The accepted value for the band gap of Cu2.95SbSe4 is 0.29 eV. The band gap of UCu2Ge2 is 0 eV, as it is metallic. The band gap is 1.94 eV in SrNdCuS3, against 1.42 eV in SrCuO2. CeCu2Ge2 is a metallic conductor, and has no band gap. Cu6GeWSe8 is characterized by a band gap of approximately 1.59 eV.